| Material | Band-gap energy (eV) |
|---|---|
| Ag₃AsS₃ | 2.0 |
| Ga0.25Al0.75As | 2.0 |
| Hg₃AsSe₄Br | 2.1 |
| SrPtAs | 0 |
| ZnSnAs₂ | 0.7 |
| CeRu₄As₁₂ | 0.1 |
| KHgAs | 0.14 |
| IrAs₂ | 1.0 |
| CaNi₂As₂ | 0 |
| As₂O₃ | 4.0 |